The accepted value for the band gap of ZnGeGaN3 is 3.03 eV. AuGa is a metallic conductor, and has no band gap. Al0.2Ga1.8O3 is known to have a band gap of 4.79 eV. Gallium iodate is characterized by a band gap of about 3.94 eV. The band gap of Cu0.65Ga0.615Ge0.375S2 is around 2.36 eV. The valence and conduction bands of In3GaAs4 are separated by 0.57 eV.